MoAl3 is a metallic conductor, and has no band gap. Aluminium fluoride is an insulator with a band gap of 11.0 eV. SrAlSiH's band gap is approximately 0.63 eV. LaAl3Au has no band gap: it is a metal.